Experimental results

When Ti2.708Al1.232Fe0.06 (P63/mmc) is measured, the unit cell is a = 5.772 Å, c = 4.632 Å.

When NdH4C6N2O7 (C2/c, 173 K) is measured, the unit cell is 11.82 Å³ per atom.

Researchers measured C13H4O2S5 (P-1, 296 K) and found that its unit cell is 13.78 Å³ per atom.

When Zr2H16SN3O6F9 (C2/m) is measured, the unit cell is 9.04 Å³ per atom.

Researchers measured KC4O6N2H6SF (P-1) and found that its unit cell is 10.62 Å³ per atom.

When KMnF3 (Pm-3m, 298 K) is measured, the unit cell is a = 4.189 Å, 14.70 Å³ per atom.

Researchers measured CH2O2N (P-1, 100 K) and found that its unit cell is 9.93 Å³ per atom.

Researchers measured KAgF4 (I4/mcm) and found that its unit cell is a = 5.847 Å, c = 11.553 Å, 16.46 Å³ per atom.

When Na2Mg2NiH6 (Pnma, 293 K) is measured, the unit cell is a = 11.433 Å, b = 8.444 Å, c = 5.418 Å, 11.89 Å³ per atom.

Researchers measured H8C5O3 (C2/c, 100 K) and found that its unit cell is 8.71 Å³ per atom.

Researchers measured Li2Ti3Bi4O12 (Aea2) and found that its unit cell is a = 5.409 Å, b = 32.785 Å, c = 5.443 Å, 11.49 Å³ per atom.

When NaNbO3 (R3c, powder, 12 K) is measured, the unit cell is a = 5.481 Å, c = 13.685 Å.

Researchers measured NaInSe2 (R-3m, powder) and found that its unit cell is a = 3.972 Å, c = 20.89 Å.

When SbPt (P63/mmc) is measured, the unit cell is a = 4.13 Å, c = 5.472 Å, 20.21 Å³ per atom.

Researchers measured Al1.994Fe0.006SiO5 (Pnma) and found that its unit cell is c = 7.484 Å.

When Nd5Co19B6 (P6/mmm) is measured, the unit cell is a = 5.133 Å, c = 16.652 Å, 12.66 Å³ per atom.

Researchers measured CsCl (Pm-3m) and found that its unit cell is a = 4.123 Å, 35.04 Å³ per atom.

When NaInTe2 (I4/mcm) is measured, the unit cell is a = 8.33 Å.

When YbGa (P4/mmm) is measured, the unit cell is a = 3.415 Å, c = 3.94 Å, 22.97 Å³ per atom.

When C3H3O2N2 (Cc, 90 K) is measured, the unit cell is 9.33 Å³ per atom.

Researchers measured LiCaAl3N4 (I41/a, 293 K) and found that its unit cell is a = 11.16 Å, c = 12.865 Å, 11.13 Å³ per atom.

When Ba2WO5 (Pnma) is measured, the unit cell is a = 7.383 Å, b = 5.714 Å, c = 11.47 Å.

When LaGdO3 (C2/m, ceramic, B-type monoclinic, 300 K) is measured, the unit cell is a = 14.433 Å, b = 3.689 Å, c = 8.997 Å.

Researchers measured SrH18O10 (P4/ncc, 200 K) and found that its unit cell is a = 8.999 Å, c = 11.566 Å, 8.07 Å³ per atom.